Measured properties

When TaFe2 (P63/mmc) is measured, the melting point is 2131 K.
When Li2SO4 (Fm-3m) is measured, the melting point is 1133 K.
When SmS (Fm-3m) is measured, the melting point is 2475 K.
Researchers measured CuInP2Se6 (P-31c) and found that its melting point is 915 K.
Researchers measured ErCl3 (C2/m) and found that its melting point is 1049 K.
When Tl9SbTe6 (I4/m) is measured, the melting point is 798 K.
Researchers measured MnB2 (P6/mmm) and found that its melting point is 2100 K.
Researchers measured PbBr2 (Pnma) and found that its melting point is 644 K.
Researchers measured PbF2 (Fm-3m) and found that its melting point is 1098 K.
Researchers measured DyZn (Pm-3m) and found that its melting point is 1368 K.
When LiBH4 (P63mc, powder) is measured, the melting point is 553 K.
When Li17Sn4 (F-43m) is measured, the melting point is 1032 K.
When Ba2Mg(BO2)6 (R-3) is measured, the melting point is 1273 K.
When K2LaCl5 (Pnma) is measured, the melting point is 906 K.
Researchers measured PuCl3 (P63/m) and found that its melting point is 1040 K.
When C6Cl4O2 (P21/c) is measured, the melting point is 568.1 K.
Researchers measured NaTi2BiO6 (Pm-3m) and found that its melting point is 1564 K.
When CsO2 (Fm-3m) is measured, the melting point is 723 K.
Researchers measured Zn3P2 (Fm-3m) and found that its melting point is 1433 K.
When Gd2Zn17 (R-3m, polycrystal) is measured, the melting point is 1208 K.
Researchers measured MgP2O6 (C2/c) and found that its melting point is 1438 K.
When As2Te3 (C2/m) is measured, the melting point is 648.1 K.
Researchers measured Mo (Im-3m) and found that its melting point is 2896 K.
When Ag3SbS3 (R3c, polycrystal) is measured, the melting point is 760 K.